LuPd₂Sn has no forbidden gap: it is a metal. Cu₂Lu has a forbidden gap of 0 eV. It is a metal. For Lu₃NbO₇, the forbidden gap is 3.8 eV. For Lu, the forbidden gap is zero.